Table 5. Band gap of some solids
Material	Eg (eV)
Ti2GeC	0
Rb1.54Cu0.77Ti7.23O16	2.35
TiH2	0
Na2Ti6O13	3.5
RuTi	0
TiB2	0
Ti0.99Sn0.01O2	3.32
Y0.667Cu3Ti4O12	1.8
CaTiO3	3.5
Ti0.96Cu0.04O2	3.06